| Compound | Band gap (eV) |
|---|---|
| Rb7NbAs4 | 1.8 |
| UAs | 0 |